## Os (P63/mmc, powder, 300 K): Slope of the axial ratio c/a with hydrostatic pressure, d(c/a)/dP, from a linear fit over 25 to 75 GPa at room temperature (intercept 1.58071); positive means c/a rises on compression
Lab-measured results
value: 8.6535 1e-5 1/GPa